Pu₃S₄
Bandgap: 0.5 eV

RbHfCuSe₃
Bandgap: 1.2 eV